| Compound | Band gap (eV) |
|---|---|
| Pb0.91Ge0.09Se | 0.28 |
| SrPd₂Ge₂ | 0 |
| Ge0.946Sn0.054 | 0.61 |
| CeNiGe₃ | 0 |
| GeV₄S₈ (F-43m) | 0.3 |
| Hf₂Ge | 0 |